What is the band gap of CeNi2Si2? It has none, as it is a metal. What is the band gap of Ce7Ni3? It has none, as it is a metal. What is the band gap of Ni3S2? It has none, as it is a metal. Cu0.8Ni0.2 has a band gap of 0 eV. It is a metal. ErNi0.96Sb is characterized by a band gap of about 0.1 eV. TlNi2S2 has a band gap of 0 eV. It is a metal. The band gap of NiPSe3 is 1.2 eV. Cu2NiSnSe4 (Eg = 1.1 eV) is a semiconductor. The band gap of Rb1.56Ni0.78Ti7.22O16 (2.45 eV) is narrower than that of Sr2Ni0.4Zn0.6TeO6 (3.86 eV).